Table 5. Band gap of some solids
Material	E_g (eV)
gallium(II) telluride	1.66
Ga0.90In0.10Se	1.92